| Material | Gap (eV) |
|---|---|
| BiTeCl | 0.7 |
| BiCuOS0.5Se0.5 | 0.89 |
| Bi₄ClI₃O₄ | 1.81 |
| Bi₂OS₂ | 0.99 |
| Bi₂Rb | 0 |
| Cs3Bi0.4Sb1.6Br9 | 2.47 |
| KPbBiSe₃ | 0.58 |
| BiTaO₄ | 2.7 |
| HoBi | 0 |
| AgBiI₄ | 1.72 |